Some typical values of the forbidden gap are 0 eV for Fe₅SiB₂, 0 eV for CrB₂, 7.78 eV for LiB₃O₅, 0 eV for HfB, 0 eV for B₂Ru₃Th and 1.0 eV for CaB₆.